Cs2HgSn3S8
Band-gap energy: 2.72 eV

CsBaAsS4
Band-gap energy: 2.91 eV